The accepted value for the bandgap of ZnAl₂Se₄ is around 3.5 eV.

The bandgap in ZnYb₂S₄ amounts to approximately 2.5 eV.

What is the bandgap of Cu2Ga2.4ZnS5.6? It is around 2.3 eV.

Ba₂La₂Zn(WO₆)₂ is a wide-gap material. Its bandgap is approximately 3.75 eV.